| Material | $E_g$ (eV) |
|---|---|
| LaC2 | 0 |
| LiLaSiS4 | 3.71 |
| La2MnNiO6 | 1.4 |
| La3Pd5Si | 0 |
| LiLa3SnS7 | 2.4 |
| LaNi4Cu | 0 |
| LaIr2Si2 | 0 |
| LaWN3 | 1.2 |
| LaAl3Pd2 | 0 |
| LaS0.513Se0.487F | 2.35 |